The accepted value for the bandgap of Cs2HgSe2(H2O)2 is 2.4 eV.

The bandgap in AgIn5Se8 amounts to around 1.1 eV.

The conduction band of IrSe2 lies 1.0 eV above its valence band.

The accepted value for the bandgap of Re6Se8Cl2 is around 1.58 eV.

NaYbSe2 has a bandgap of 1.9 eV.

For Ba2As2Se5, the bandgap is approximately 1.45 eV.